Table 7. Band gap of some solids
Material	E_g (eV)
KZrCuS₃	1.4
BaHf0.45Zr0.55S3	1.88
KZrCuSe₃	0.9
Zr₂Ir	0